What is the band gap of V5Ge3? It has none, as it is a metal.

CeCu2Ge2 is a metallic conductor, and has no band gap.

$E_g$(Si0.096Ge0.882Sn0.022) = 0.74 eV.

Li2MgGeO4 is an insulator. Its band gap is around 5.47 eV.

GeIrTi has no band gap: it is a metal.

K2Ag2GeSe4 is a semiconductor. Its band gap is around 2.0 eV.